Cd5Te4Se is a semiconductor whose bandgap is 1.43 eV. CdSe0.4Te0.6 exhibits a bandgap of about 1.4 eV.